For KY(WO4)2, the band gap is around 4.3 eV.

How wide is the band gap in Pb2WO5 (C2/m)? It's 3.9 eV.

What is the band gap of K3WO3F3? It is 4.3 eV.

It takes 2.97 eV to lift an electron across the band gap of nickel(II) tungstate (NiWO4).